| Compound | Forbidden gap (eV) |
|---|---|
| Ge2SeS | 1.28 |
| Rb2Sn4S9 | 2.56 |